Table 4. Energy gap of some solids
Material	E_g (eV)
Pb0.1Cd0.9I2	2.96
Cd₂BiVO₆	2.78
CeSi	0
CeCu₂Si₂	0